Values from experiment

composition & method & lanthanide valence \\
\hline
YbB4 (P4/mbm, at 12 K, by fluorescence-detected x-ray absorption, on a powder) & experiment & 2.6 \\